The forbidden gap is 1.67 eV for CrFeO3, 0 eV for Fe2Ge2Yb, 2.3 eV for PbFe12O19, 0.25 eV for BaFe2Se3, 0 eV for Fe2Ge2La, 2.35 eV for BiFeWO6, 0.06 eV for FeSi, 2.3 eV for CdFe2O4, 0 eV for Fe and 2.5 eV for FeCr2O4.